The bandgap of Cd0.45Mg0.55Se is 2.82 eV.

The accepted value for the bandgap of Cs2Cd3Te4 is 2.45 eV.

Cu2CdSiS4 (E_g = 2.45 eV) is a semiconductor.

E_g(CdLa2S4) = 2.6 eV.